| Material | Gap (eV) |
|---|---|
| Cs2Au2I6 | 1.31 |
| CsHgNCl2O3 | 3.1 |